Laboratory data

[measured] Li2O (Fm-3m, powder, antifluorite (alpha), 300 K): T2g, (1/omega) d omega/dP at 50 GPa: value = 5.5 1e-3/GPa